Ag2F
Band-gap energy: 0 eV

PrSF
Band-gap energy: 2.6 eV

InF3
Band-gap energy: 8.2 eV

LaFS0.81Se0.19
Band-gap energy: 2.53 eV

LaFS0.11Se0.89
Band-gap energy: 2.23 eV

LaSeF (P4/nmm)
Band-gap energy: 2.2 eV

AgF2
Band-gap energy: 2.2 eV

K2SiF6
Band-gap energy: 9.6 eV

ZnF2
Band-gap energy: 7.0 eV

PbClF
Band-gap energy: 5.2 eV